How wide is the bandgap in Ba₂CaWO₆? It's 3.6 eV. It takes 1.88 eV to lift an electron across the bandgap of Ag₂BaSnS₄.